EuCu2SiS4
Forbidden gap: 2.36 eV

Ba3Fe2O5Cu2S2
Forbidden gap: 1.03 eV

BaPS3
Forbidden gap: 4.3 eV

KYGeS4
Forbidden gap: 3.15 eV